Reported measurements

composition & method & value [1e-3 eV/GPa] \\
\hline
CaMoO4 (I41/a): Initial pressure coefficient dEg/dP of the direct band gap of scheelite CaMoO4: the linear term of a quadratic fit from 0 to 13.9 GPa, Eg = 4.50 - 0.008 P + 0.00019 P^2 (eV, GPa). Negative means that the gap narrows on compression & experiment & -8 \\